Table 7. Bandgap of some solids
Material	E_g (eV)
Tl₆SeI₄	1.86
HfS1.2Se0.8	1.66
Cu2CdGeS3.2Se0.8	1.88
Ba₃Ta₂Se₉	1.6